{"formula": "K2Mn2S3O12 (P213)", "source": "lab-measured", "unit cell": "a = 10.107 Å, 13.59 Å³ per atom"}
{"formula": "Cs3Tb2Br9 (R-3c)", "source": "lab-measured", "unit cell": "a = 13.541 Å, c = 19.07 Å, 36.05 Å³ per atom"}
{"formula": "RbNiF3 (Pm-3m)", "source": "lab-measured", "unit cell": "a = 4.074 Å"}
{"formula": "H4C6S3Br2 (P21/c, 120 K)", "source": "lab-measured", "unit cell": "15.50 Å³ per atom"}
{"formula": "NbS3 (P-1)", "source": "lab-measured", "unit cell": "a = 4.963 Å, b = 6.73 Å, c = 9.144 Å"}
{"formula": "Dy2MgSi2 (P4/mbm)", "source": "lab-measured", "unit cell": "a = 7.138 Å, c = 4.191 Å, 21.36 Å³ per atom"}
{"formula": "BH4C6SeN2F3 (P-1, 296 K)", "source": "lab-measured", "unit cell": "11.80 Å³ per atom"}
{"formula": "Co2TiGa (Fm-3m)", "source": "lab-measured", "unit cell": "a = 5.85 Å"}
{"formula": "Cs2HfF6 (P-3m1)", "source": "lab-measured", "unit cell": "a = 6.39 Å, c = 5 Å, 19.65 Å³ per atom"}
{"formula": "CaTa2Bi2O9 (Cmc21)", "source": "lab-measured", "unit cell": "a = 24.945 Å, b = 5.429 Å, c = 5.463 Å, 13.21 Å³ per atom"}
{"formula": "H6C3N2O (I41/a, 100 K)", "source": "lab-measured", "unit cell": "a = 7.622 Å, c = 13.163 Å, 7.97 Å³ per atom"}
{"formula": "CsNaS (P4/nmm)", "source": "lab-measured", "unit cell": "a = 4.821 Å, c = 7.856 Å, 30.43 Å³ per atom"}
{"formula": "BaMnFeF7 (P21/c)", "source": "lab-measured", "unit cell": "13.75 Å³ per atom"}
{"formula": "LiAs (P21/c)", "source": "lab-measured", "unit cell": "18.01 Å³ per atom"}
{"formula": "Sc0.516Ti0.484Al3 (Pm-3m)", "source": "lab-measured", "unit cell": "a = 4.036 Å"}
{"formula": "C22H8S6 (P-1, 298 K)", "source": "lab-measured", "unit cell": "a = 3.894 Å, b = 14.334 Å, c = 16.551 Å"}
{"formula": "La4MnSe6O (P63mc)", "source": "lab-measured", "unit cell": "a = 9.76 Å, c = 7.072 Å, 24.31 Å³ per atom"}
{"formula": "TlI (Pm-3m)", "source": "lab-measured", "unit cell": "a = 4.198 Å, 36.99 Å³ per atom"}
{"formula": "La1.6Y0.4Zr2O7 (Fd-3m)", "source": "lab-measured", "unit cell": "a = 10.748 Å"}
{"formula": "Th2FeB10 (Pbam)", "source": "lab-measured", "unit cell": "a = 5.627 Å, b = 11.261 Å, c = 4.183 Å, 10.19 Å³ per atom"}
{"formula": "NiH6C4S5 (P21/c, 293 K)", "source": "lab-measured", "unit cell": "15.22 Å³ per atom"}
{"formula": "Y2BiO2 (I4/mmm, powder)", "source": "lab-measured", "unit cell": "c = 13.25 Å"}
{"formula": "Ga7Te10 (R32)", "source": "lab-measured", "unit cell": "a = 14.323 Å, c = 17.855 Å, 31.10 Å³ per atom"}
{"formula": "Ti0.95Nb0.05C0.5N0.5 (Fm-3m)", "source": "lab-measured", "unit cell": "a = 4.286 Å"}